The conduction band of Cd0.5Ca0.5O lies 2.83 eV above its valence band. Take the gap of MgTi2(PO5)2 to be 3.37 eV. Going from barium indate to Ba2Ca(BO2)6, the gap rises from 2.94 eV to 6.97 eV.